Reported measurements

formula	value (experimental) [1]
Ta (Im-3m, bcc): K0' from ultrasonic data	3.83
Y2O3 (Ia-3, powder): Pressure derivative of the bulk modulus, dB/dP at zero pressure, of cubic Y2O3 from volume data up to 12 GPa; positive means stiffening under pressure (uncertainty 0.3)	3.2
RuN2 (Pnnm): Pressure derivative of the bulk modulus, B0' = dB/dP at zero pressure (positive: stiffens under compression), going with B0 = 330 GPa	4.1
SmFeO3 (Pnma, powder, orthorhombic perovskite): B0' from third-order Birch-Murnaghan fit	4